Bi₂W₂O₉ (Eg = 3.0 eV) is a semiconductor.

What is the band gap of Bi₆Tl₃? It has none, as it is a metal.

Ti₃Bi has no band gap: it is a metal.

Bi₄Cl₃IO₄ has a band gap of around 2.24 eV.